Li2BaGeSe4 is known to have a band gap of 2.4 eV.

GeTa3 is a metallic conductor, and has no band gap.

Ti3GeC2 is a metallic conductor, and has no band gap.

Ba3S(GeOS3) has a band gap of 3.63 eV.

The band gap is 2.6 eV in Na2GeSe3, against 0.8 eV in germanium arsenide (GeAs).